Y3Sc2Al3O12
Gap: 6.0 eV

Sr4Ta2O9
Gap: 4.81 eV

KH2PO4
Gap: 7.0 eV

Sr2MgWO6
Gap: 3.6 eV

BaSr2Sc2Cu2S2O5
Gap: 3.21 eV

PbBi2O6
Gap: 1.92 eV